For LaBi₂ClO₄, the gap is 2.79 eV.

NbO₂ exhibits a gap of around 0.88 eV.